Measured properties

Co0.6Zn0.4Fe2O4 (Fd-3m) by measurement -> unit cell a = 8.415 Å
PbAu2 (Fd-3m, powder, 295 K) by measurement -> unit cell a = 7.96 Å
HoTiGe (P4/nmm, powder) by measurement -> unit cell a = 4.018 Å, c = 7.556 Å
HoPtIn (P-62m) by measurement -> unit cell a = 7.581 Å, c = 3.816 Å
C3H3Br (P-1, 154 K) by measurement -> unit cell 11.95 Å³ per atom
CuH4C3SN3 (P21/c, 296 K) by measurement -> unit cell 10.38 Å³ per atom
CePd2Al2 (P4/nmm, powder, tetragonal CaBe2Ge2 type) by measurement -> unit cell a = 4.411 Å, c = 9.875 Å
K2IrBr6 (Fm-3m, powder) by measurement -> unit cell a = 10.312 Å